Laboratory data

YbAl2 (Fd-3m, polycrystal, 295 K): Nuclear quadrupole coupling constant eQVzz/h (magnitude; sign not measured) of isolated trace 111Cd probe atoms on the Al site of YbAl2, at ambient pressure and room temperature. It measures the local electric field gradient at Cd, and was fitted as axially symmetric (eta = 0); Q = 0.83 b, uncertainty 0.3 MHz | experimental | value 14 MHz
InN (P63mc, film, 293 K): Nuclear quadrupole coupling constant (magnitude of eQVzz/h) of a dilute 181Ta atom on a substitutional In site in wurtzite InN, in its 482 keV, spin-5/2 state (Q = 2.36 b), at 293 K. The electric field gradient at Ta is axially symmetric and lies along c. The Ta forms in place by decay of implanted 181Hf (about 4e18 Hf per cm3) | experimental | value 666 MHz
GeO2 (P3121, polycrystal, 100 K): Magnitude of the isotropic (contact) muon hyperfine constant, a measure of unpaired spin density at the nucleus, of neutral muonium (the light analogue of H) in the centre assigned to muonium trapped at an oxygen vacancy (H on an O site). Dilute limit, 100 K; opposite in sign to the dipolar term; the muon's value, not rescaled to the proton | experimental | value 56 MHz